The band gap is 1.97 eV in Nb0.78Ta0.22CuO3, against 1.59 eV in Cu2MnSnS4.